Ga0.878In0.122As0.113Sb0.887's energy gap is 0.58 eV.

InSb2Se4Br has a 1.35 eV energy gap.

Consider Ca3AlSb3, which has an energy gap of about 0.65 eV.

Sb2S3 is a semiconductor whose energy gap is approximately 1.7 eV.